Measured properties

| composition | unit cell, measured |
|---|---|
| CuH2C2IN (P-1) | a = 4.15 Å, b = 7.08 Å, c = 8.05 Å |
| Fe2O3 (R-3c, corundum type (alpha), hexagonal setting) | a = 5.04 Å, c = 13.75 Å |
| LaNb0.85Sb0.15O4 (C2/c, 323 K) | c = 5.26 Å |
| FeH12C2N2Cl4 (Pccn, 140 K) | a = 7.16 Å, b = 7.16 Å, c = 19.03 Å, 11.6 Å³ per atom |